K2BaSnS4 is known to have a bandgap of 3.09 eV. The bandgap of KTa0.5Nb0.5O3 is around 3.6 eV. The bandgap of KHg is 0 eV, as it is metallic. CaKFe4As4 has a bandgap of 0 eV. It is a metal. How wide is the bandgap in K2Cu2Sn2Se6? It's 1.04 eV. K2Mg0.5Zn2.5Se4 has a bandgap of 3.06 eV.